What is the band gap of Au3Cu? It has none, as it is a metal. Au2Bi is metallic, so its band gap is 0 eV. The band gap of Au2Pb is 0 eV, as it is metallic. The band gap of AuTl is 0 eV, as it is metallic.